Band gap
- triboron silicide (SiB3): 2.0 eV
- ErB4Rh4: 0 eV
- Zn4B6O13: 5.8 eV
- RbZn2BO3Cl2: 6.26 eV
- YCrB4: 0.2 eV
- Nb3B4: 0 eV
- K3Ta3B2O12: 4.0 eV
- Ba2B5O9Cl: 6.56 eV
- LaRh3B: 0 eV
- MoC0.5B0.5: 0 eV